Reported measurements

In the laboratory, GaSb (F-43m, at 991 K, by drop calorimetry) shows a heat of fusion of 64.9 kJ/mol.

In the laboratory, Pt (Fm-3m) shows a heat of fusion of 22.17 kJ/mol.